Some typical values of the band gap are 1.38 eV for Cs2TiI2Br4, 2.08 eV for CsPbPSe4, 2.53 eV for CsPbBr1.8Cl1.2, 4.2 eV for CsIO3, 5.2 eV for CsSc(SeO3)2 and 5.6 eV for Cs2HfCl6.